Table 1. Band gap of some solids
Material	E_g (eV)
copper monochloride (CuCl)	3.4
PrCu2Si2	0
CuGaSe0.75Te1.25	1.44
Cu7GeSe5I	1.37
CuBaSiTe3	1.65
copper(I) ferrite	1.5